| composition | unit cell, experimental |
|---|---|
| In7Pt3 (Im-3m, 293 K) | a = 9.43 Å, 20.9 Å³ per atom |